The band gap in lithium fluoride amounts to 13.7 eV.

The band gap of bismuth oxide fluoride (BiOF) (3.6 eV) is narrower than that of rubidium fluoride (10.3 eV).

For Sn3PO4F3, the band gap is about 4.31 eV.

Calcium fluoride (CaF2) is characterized by a band gap of 12.0 eV.

Potassium fluoride has a band gap of 10.8 eV.